Table 2. Band gap of some solids
Material	Eg (eV)
IrSi₃As₃	1.2
CeIrSn	0
Sr₃Ir₄Sn₁₃	0
IrSb₂	0.98